Gap
- caesium antimony iodide (Cs₃Sb₂I₉): 2.04 eV
- Pb₁₀Ag₃Sb₁₁S₂₈: 1.39 eV